composition	magnetic order (experimental)
Ba2NiWO6 (Fm-3m, with ordering of the second kind, at 4.2 K, by neutron diffraction, on a polycrystal)	antiferromagnetic
BaCoS2 (Cmme, orthorhombic Cmma)	antiferromagnetic
InNi2Tm2 (Cmmm, of the Tm moments, by neutron diffraction, at low temperature, for Tm)	antiferromagnetic
URhSi (Pnma, at 2 K, by magnetisation measurements, on a single crystal)	ferromagnetic